Na₆ZnS₄ ($E_g$ = 3.47 eV) is a wide-gap material.

The bandgap in Na₂In₂GeS₆ amounts to 3.17 eV.

The conduction band of NaYbS₂ lies approximately 2.7 eV above its valence band.

Na0.75Cu0.25In5S8 exhibits a bandgap of approximately 1.85 eV.

Na₆Pb₃(PS₄)₄ is a semiconductor whose bandgap is 2.7 eV.

Hg₄Na is a metallic conductor, and has no bandgap.